Band gap
- GaP0.8As0.2: 2.2 eV
- GaP: 2.26 eV
- TaP: 0 eV
- Li3AlP2: 2.75 eV
- CeRu4P12: 0.08 eV
- RuPAs: 0.8 eV